According to lab measurements, CoF3 (R-3c, powder, 295 K) has a unit cell of a = 5.03 Å, c = 13.22 Å.
In the laboratory, LaIn2Rh (Cmcm) shows a unit cell of a = 4.48 Å, b = 10.26 Å, c = 7.95 Å, 22.8 Å³ per atom.
In the laboratory, BaSn3 (P63/mmc, hexagonal Ni3Sn type, 300 K) shows a unit cell of a = 7.25 Å, c = 5.5 Å.
In the laboratory, HoN (Fm-3m, film) shows a unit cell of a = 4.87 Å.
In the laboratory, AuSe (P63/mmc) shows a unit cell of a = 4.12 Å, c = 5.39 Å, 19.8 Å³ per atom.
According to lab measurements, Cd0.2Zn0.8S (P63mc) has a unit cell of c = 6.3 Å.
According to lab measurements, C14H22CuN4 (P-1, 173 K) has a unit cell of 8.9 Å³ per atom.
According to lab measurements, C9H7BrN3O3Re (P-1, 100 K) has a unit cell of 14.2 Å³ per atom.
In the laboratory, GaBiO3 (Pcca, powder) shows a unit cell of a = 5.42 Å, b = 5.13 Å, c = 9.94 Å.
In the laboratory, C4H8NO6SeV (P-1, 100 K) shows a unit cell of 10.0 Å³ per atom.
According to lab measurements, Bi3Te4Cl5O10 (C2/m, 298 K) has a unit cell of 18.9 Å³ per atom.
In the laboratory, GdGa3Cu (I4mm, 293 K) shows a unit cell of a = 4.12 Å, c = 10.53 Å, 17.9 Å³ per atom.
According to lab measurements, C9H5BrO2 (P21, 193 K) has a unit cell of 11.3 Å³ per atom.
In the laboratory, ThOs2 (Fd-3m) shows a unit cell of a = 7.71 Å, 19.1 Å³ per atom.
According to lab measurements, RbIn5S8 (C2/m) has a unit cell of a = 18.95 Å, b = 3.85 Å, c = 9.21 Å.
According to lab measurements, TiCu4 (Pnma) has a unit cell of a = 4.53 Å, b = 4.34 Å, c = 12.93 Å.